The conduction band of SbTaO4 lies 3.7 eV above its valence band. RbBe2BO3F2 (Eg = 8.18 eV) is an insulator.